Some typical values of the energy gap are 0.14 eV for Cd0.245Hg0.755Te, 0.9 eV for Cu2HgSnS4, 0.4 eV for Hg2GeTe4, 2.12 eV for PbHg3Ti4O12, 1.51 eV for K2Hg6S7 and 2.14 eV for HgEuSnS4.